{"formula": "Si3N4 (P31c, (0001) face, load 0.98 N)", "source": "measured", "Knoop hardness [GPa]": 27.3}
{"formula": "Si3N4 (P31c, (0001) face, load 0.98 N)", "source": "measured", "Knoop hardness [GPa]": 25.7}